As measured, C3H10AsI (Pnma, 292 K) is found to have a unit cell of a = 14.174 Å, b = 8.046 Å, c = 6.204 Å, 11.79 Å³ per atom. KCuTe (P63/mmc) was studied experimentally, and its unit cell equals a = 4.46 Å. LuSb2O4Cl (P4212) was studied experimentally, and its unit cell equals c = 8.775 Å. AgTaF6 (P42/mcm) was studied experimentally, and its unit cell equals a = 4.995 Å. As measured, Sc0.85V0.15N0.81O0.16 (Fm-3m, in the basal plane) is found to have a unit cell of a = 4.445 Å. As measured, K4HgP2 (R-3m) is found to have a unit cell of a = 5.671 Å. As measured, CuAlS2 (I-42d) is found to have a unit cell of a = 5.323 Å. As measured, ScSb (Fm-3m) is found to have a unit cell of a = 5.852 Å, 25.05 Å³ per atom. LiNi0.35Al0.15Co0.5O2 (R-3m) was studied experimentally, and its unit cell equals a = 2.834 Å, c = 14.139 Å. CsAuSe (Cmcm) was studied experimentally, and its unit cell equals a = 7.165 Å, b = 8.625 Å, c = 6.862 Å. H6PtN2Cl2 (P4/mnc, 293 K) was studied experimentally, and its unit cell equals a = 8.978 Å, c = 6.458 Å, 11.83 Å³ per atom. GaN (P63mc, wurtzite) was studied experimentally, and its unit cell equals a = 3.189 Å, c = 5.186 Å. C11H9NO2Se (P-1, 123 K) was studied experimentally, and its unit cell equals 10.81 Å³ per atom. Cu2ZnGeSe4 (I-4, powder, 295 K) was studied experimentally, and its unit cell equals a = 5.609 Å, c = 11.043 Å. As measured, Cu3Pd0.020N (Pm-3m) is found to have a unit cell of a = 3.812 Å. H5C3N (Pnma, 100 K) was studied experimentally, and its unit cell equals a = 7.562 Å, b = 6.591 Å, c = 7.236 Å, 10.02 Å³ per atom.